Experimental results

Q: What unit cell has been measured for HfNbTaTiWC5 (Fm-3m, ceramic, rock-salt high-entropy carbide)?
A: a = 4.434 Å.

Q: What unit cell has been measured for C6H8AuN3 (C2/m, 100 K)?
A: 10.48 Å³ per atom.

Task: give the experimental result for Hg3SbAsS3 (P21/c).
Answer: unit cell 24.74 Å³ per atom

Q: What unit cell has been measured for C4H7NO (P-1, 296 K)?
A: 8.64 Å³ per atom.

Q: What unit cell has been measured for LaFe1.7Ni0.3Si2 (I4/mmm)?
A: a = 4.054 Å, c = 10.1 Å.

Q: What unit cell has been measured for CaZn2P2 (P-3m1, powder, trigonal P-3m1 Zintl phase)?
A: a = 4.038 Å, c = 6.836 Å.

Task: give the experimental result for CeCuS2 (P21/c).
Answer: unit cell 20.40 Å³ per atom

Q: What unit cell has been measured for BiI3O9 (P21/c)?
A: 15.37 Å³ per atom.

Task: give the experimental result for Rb2S5 (P212121).
Answer: unit cell a = 6.633 Å, b = 6.837 Å, c = 17.845 Å

Task: give the experimental result for K2C2O5N8H2 (Pnna, 153 K).
Answer: unit cell a = 24.506 Å, b = 8.028 Å, c = 4.704 Å, 12.18 Å³ per atom

Task: give the experimental result for CoCO8N8H17 (Cc).
Answer: unit cell 8.51 Å³ per atom

Q: What unit cell has been measured for Ta(Fe0.7V0.3)2 (P63/mmc, hexagonal C14 Laves phase)?
A: a = 4.893 Å, c = 7.986 Å.

Q: What unit cell has been measured for C32H16B2Co2O8 (P-1, 93 K)?
A: a = 9.226 Å, b = 12.609 Å, c = 12.694 Å.

Q: What unit cell has been measured for LaMg2 (Fd-3m)?
A: a = 8.787 Å, 28.27 Å³ per atom.

Q: What unit cell has been measured for Na2ZnP2O7 (P42/mnm)?
A: a = 7.687 Å, c = 10.275 Å, 12.65 Å³ per atom.

Task: give the experimental result for ZnH2Se2O8 (P21/c).
Answer: unit cell 12.20 Å³ per atom